The bandgap in NbAgSe2O7 amounts to about 3.12 eV. With a bandgap of approximately 0.73 eV, AgTe is a semiconductor. Ag2CdGeS4 has a 2.32 eV bandgap. NaAg2 has no bandgap: it is a metal. AgI (wurtzite) possesses a bandgap of around 3.0 eV. Consider Ag3PS4, which has a bandgap of about 2.43 eV.